Measured properties

composition	value (experimental) [A]
Na2Mg(CO3)2 (R-3): Hexagonal lattice constant a under 13.66 GPa of hydrostatic pressure at room temperature, down from 4.9514 A at zero pressure	4.7872
LaAlO3 (Pm-3m): Lattice constant a of cubic LaAlO3 compressed to a hydrostatic pressure of 40.42 GPa	3.6099
Fe (Im-3m, polycrystal, 295 K): Average distance from a substitutional Cr atom to its second-shell neighbours in bcc Fe containing 6.2 at.% Cr, by Cr K-edge EXAFS at room temperature	2.88
Zr (P63/mmc, polycrystal, 298 K): Lattice constant a of hcp Zr compressed to 3.10 GPa at 298 K, down from 3.233 A at zero pressure	3.196
NiS2 (Pa-3, powder): Ni-S nearest-neighbour bond length in pyrite NiS2 with half of the Ni replaced by Co (Ni0.5Co0.5S2), by Ni K-edge EXAFS; shorter than the 2.39 A of undoped NiS2 in the same work	2.36
CoTe2 (Pnnm, powder): Cubic lattice constant a of CoTe2 in the pyrite structure (Pa-3) instead of the Pnnm marcasite structure; absolute value, not a difference (the Pnnm cell in the same powder has axes 3.8879, 5.3209 and 6.328 A)	6.3186
V (Im-3m): Lattice constant of bcc vanadium saturated with Hf at 1500 C and quenched, expanded from 3.026 A for pure V (Hf content not analysed; the authors estimate about 4 at.% from this expansion)	3.046
NiO (R-3m, film): Cubic (rock-salt cell) lattice constant of an annealed NiO film with 0.9 at.% Nb (about 1.8% of the cations); larger than the 4.1665 A of the undoped film made alike	4.1867